Values from experiment

## Pb3Sb8S15 (C2/c, 293 K)
Measured results
unit cell: a = 13.455 Å, b = 11.723 Å, c = 16.959 Å

## NaCaBeSi2O6F (P212121)
Measured results
unit cell: a = 7.401 Å, b = 7.42 Å, c = 9.939 Å, 11.37 Å³ per atom

## Yb2Be2GeO7 (P-421m, powder, 295 K)
Measured results
unit cell: c = 4.75 Å

## Li3OsO4 (Fm-3m, 299 K)
Measured results
unit cell: a = 4.155 Å

## C8H24N6NiO4 (P-1, 296.2 K)
Measured results
unit cell: a = 6.952 Å, b = 8.909 Å, c = 6.531 Å

## Ba1.6Sr0.4MgSi2O7 (P-421m)
Measured results
unit cell: a = 8.165 Å, c = 5.355 Å

## Ba4NaSb3O12 (Im-3m, 298 K)
Measured results
unit cell: a = 8.278 Å, 14.18 Å³ per atom

## Sc2MnS4 (Fd-3m, powder, 1.6 K)
Measured results
unit cell: a = 10.599 Å

## LuFeO3 (P63cm, film, 200 nm, 5 K)
Measured results
unit cell: a = 5.989 Å, c = 11.7 Å

## Ca2BN2Cl (Pnma)
Measured results
unit cell: a = 11.658 Å, b = 3.891 Å, c = 8.965 Å, 16.94 Å³ per atom

## H7C4NO3 (Pc, 120 K)
Measured results
unit cell: 9.25 Å³ per atom

## Dy3GaFeSe7 (P63, 293 K)
Measured results
unit cell: a = 9.996 Å, c = 6.398 Å

## Cs4Mn2PdF12 (I41/amd)
Measured results
unit cell: a = 8.59 Å, c = 19.211 Å, 18.65 Å³ per atom

## Te (P3221)
Measured results
unit cell: a = 4.447 Å, c = 5.915 Å, 33.77 Å³ per atom

## Ce3Cu4Sn4 (Immm, powder, 12 K)
Measured results
unit cell: a = 4.542 Å, b = 6.925 Å, c = 14.903 Å

## Cu2SnS3 (F-43m)
Measured results
unit cell: a = 5.44 Å

## GeO2 (P3221)
Measured results
unit cell: a = 4.987 Å, c = 5.652 Å, 13.53 Å³ per atom

## ZrTl4S4 (P-1, 296 K)
Measured results
unit cell: 26.31 Å³ per atom

## RbVBr3 (P63/mmc)
Measured results
unit cell: a = 7.408 Å, c = 6.28 Å, 29.85 Å³ per atom

## C16H22Br2I4N2Sn (P21/c, 293 K)
Measured results
unit cell: 14.43 Å³ per atom

## C2H3N (P-1, 183 K)
Measured results
unit cell: 9.86 Å³ per atom

## C3H8O2N4 (P21/c, 293 K)
Measured results
unit cell: 9.07 Å³ per atom

## AlAs (F-43m, powder)
Measured results
unit cell: a = 5.661 Å

## Ho4Sb3 (I-43d)
Measured results
unit cell: a = 9.072 Å, 26.67 Å³ per atom

## GaTeCl (Pnnm)
Measured results
unit cell: a = 5.852 Å, b = 14.466 Å, c = 4.082 Å, 28.80 Å³ per atom

## YSi2Ni2 (I4/mmm)
Measured results
unit cell: a = 3.959 Å, c = 9.55 Å, 14.97 Å³ per atom

## Ti8S3 (C2/m)
Measured results
unit cell: 15.41 Å³ per atom

## La2NiO4.13 (I4/mmm)
Measured results
unit cell: a = 3.859 Å, c = 12.679 Å

## Mg1.97Li0.03Ge0.9Sn0.1 (Fm-3m)
Measured results
unit cell: a = 6.426 Å

## ScYNdGd (Fm-3m, FCC solid solution (metallic), 303 K)
Measured results
unit cell: a = 4.953 Å

## BaCu8As4 (I4/m)
Measured results
unit cell: a = 10.455 Å, c = 3.969 Å

## Sr3Ir2O7 (Ccce, orthorhombic Ruddlesden-Popper n=2, Bbeb, Bbeb setting, 295 K)
Measured results
unit cell: a = 5.511 Å, b = 5.512 Å, c = 20.883 Å